With a band gap of 1.91 eV, C8H22N2OBi2I8 is a semiconductor.

C22H18NPCuI has a band gap of 2.3 eV.

With a band gap of around 5.0 eV, naphthalene (C10H8) is a wide-gap material.

What is the band gap of BaC6? It has none, as it is a metal.

The conduction band of C14H10 lies approximately 3.9 eV above its valence band.

GdRh3C is metallic, so its band gap is 0 eV.

Thulium nickel borocarbide (TmNi2B2C) is a metal, with no band gap.

The band gap in KPb2Br5 amounts to 4.12 eV.

Cs2NaY0.997Ce0.003Br6 is an insulator. Its band gap is 6.16 eV.

For triniobium octabromide, the band gap is approximately 0.37 eV.